Some typical values of the band-gap energy are 2.6 eV for yttrium orthoferrite, 0 eV for yttrium platinum borocarbide, 0 eV for AgY, 2.31 eV for Ba₂YInSe₅, 1.14 eV for yttrium sesquichloride, 0 eV for YHg₃, 1.0 eV for yttrium monophosphide, 0 eV for Y₃Co, 5.49 eV for Y₃GaO₆ and 4.0 eV for Y₃Si₅N₉O.